NbAs₂ is metallic, so its bandgap is 0 eV. RbZn₄As₃ has a 0.58 eV bandgap. What is the bandgap of La₄As₃? It has none, as it is a metal. Mn₂As₄H₃₂S₁₆N₈ possesses a bandgap of 2.31 eV. LaRh₂As₂ is a metal (E_g = 0 eV). BaMn₂As₂ is characterized by a bandgap of 0.86 eV. LaRu₂As₂ is a metal, with no bandgap. Another example is Ga0.5In0.5As, with a bandgap of about 0.72 eV. NbSiAs is metallic, so its bandgap is 0 eV. AgAsSe₂ is a semiconductor whose bandgap is around 0.9 eV.